UAu2Si2 is a metallic conductor, and has no band gap. La5Si3 is a metal, with no band gap.